MoAl3 is a metal, with no gap. Mo3Ge is a metal ($E_g$ = 0 eV). Mo6S6Br2 is metallic, so its gap is 0 eV. Sr2MoO4 is metallic, so its gap is 0 eV.